compound & method & unit cell \\
\hline
Li2CuO2 (Immm, powder, 295 K) & experiment & b = 3.674 Å \\
CaSi2B2O8 (Pnma) & experiment & a = 8.038 Å, b = 7.73 Å, c = 8.752 Å, 10.46 Å³ per atom \\